Table 3. Band-gap energy of some solids
Material	$E_g$ (eV)
HgGaInS₄	2.41
PuGa₃	0
GaN	3.4
LiGaO₂	5.6
Cu2Ga2.4ZnS5.6	2.3
Ga0.6In0.4Sb	0.4